Measured properties

- CaPb3 (Pm-3m, powder): Slope of the cubic lattice constant of Ca(Pb,Sn)3 against the Sn atomic fraction counted over all atoms (0 in CaPb3, 0.75 in CaSn3), from a linear fit on the Pb-rich side, Sn atomic fraction 0 to 0.24 (up to 32% of Pb replaced), with intercept 4.8976 Å. Negative means Sn shrinks the cell: value (experimental) -0.1583 Å per unit Sn atomic fraction of all atoms
- CaPb3 (Pm-3m, powder): Slope of the cubic lattice constant of Ca(Pb,Sn)3 against the Sn atomic fraction counted over all atoms (0 in CaPb3, 0.75 in CaSn3), from a linear fit on the Sn-rich side, Sn atomic fraction 0.35 to 0.75 (47% to 100% of Pb replaced), with intercept 4.8979 Å. Negative means Sn shrinks the cell: value (experimental) -0.211 Å per unit Sn atomic fraction of all atoms